Table 6. Bandgap of some solids
Material	$E_g$ (eV)
KHfCuS3	1.7
Hg4K	0